{"formula": "EuAg4In8 (I4/mmm, roughly, by magnetic susceptibility, on ground single crystals)", "source": "measured", "Néel temperature [K]": 5.4}
{"formula": "ErSi2Ni (Cmcm, of the Er moments, by magnetic measurements, on a polycrystal, for Er)", "source": "measured", "Néel temperature [K]": 3}
{"formula": "Mn3IrSi (P213, by heat capacity and magnetic susceptibility, on a polycrystal)", "source": "measured", "Néel temperature [K]": 230}
{"formula": "TlFeO3 (Pnma, by magnetic measurements)", "source": "measured", "Néel temperature [K]": 560}
{"formula": "Eu5In2Sb6 (Pbam, by heat capacity, on a single crystal)", "source": "measured", "Néel temperature [K]": 14}
{"formula": "CeMnSbO (P4/nmm, of the Mn moments, by neutron diffraction, on a powder, for Mn)", "source": "measured", "Néel temperature [K]": 240}
{"formula": "NdCrO3 (Pnma, of the Cr moments, for Cr)", "source": "measured", "Néel temperature [K]": 220}
{"formula": "Ba3MnNb2O9 (P-3m1, the upper of two close transitions, from susceptibility and heat capacity, on a polycrystal)", "source": "measured", "Néel temperature [K]": 3.4}
{"formula": "CeRhSn2 (Cmcm, with ferromagnetic order below 1.7 K, by magnetisation and heat capacity, on a single crystal)", "source": "measured", "Néel temperature [K]": 3.65}
{"formula": "Sr2MnWO6 (P21/c, by magnetisation measurements, on a polycrystal)", "source": "measured", "Néel temperature [K]": 13}
{"formula": "VP2O7 (C2/c, from the ³¹P NMR relaxation rate, on a polycrystal)", "source": "measured", "Néel temperature [K]": 1.93}
{"formula": "CeAl2 (Fd-3m)", "source": "measured", "Néel temperature [K]": 3.8}